The bandgap is 10.3 eV for LiYF₄, 2.28 eV for LaFS0.25Se0.75, 5.1 eV for SnB₂O₃F₂, 13.7 eV for LiF, 4.01 eV for K₂SbF₂Cl₃, 3.5 eV for PbSnF₄, 2.35 eV for LaFS0.51Se0.49, 7.52 eV for BaAlBO₃F₂, 1.07 eV for SrFBiS₂ and 2.6 eV for PrSF.